Q: What unit cell has been measured for Be2BHO4 (Pbca)?
A: a = 4.436 Å, b = 9.654 Å, c = 12.347 Å, 8.26 Å³ per atom.

Q: What unit cell has been measured for MgH2O2 (C2/m, 298 K)?
A: 8.20 Å³ per atom.

Task: give the experimental result for H8AuC2S2BrN4 (C2/c).
Answer: unit cell 12.94 Å³ per atom

Task: give the experimental result for Cs3Bi2Br9 (P-3m1, powder).
Answer: unit cell a = 7.956 Å, c = 9.841 Å